Some typical values of the band gap are 1.54 eV for Cu2.06Zn1.02Ge0.57Si0.41Se4, 1.47 eV for Cu2.03Zn1.04Ge0.66Si0.31Se4, 3.0 eV for Ba3GeS5, 3.6 eV for Li4CdGe2S7, 0 eV for LaPd2Ge2 and 2.24 eV for Cu0.675Ga0.62Ge0.365S2.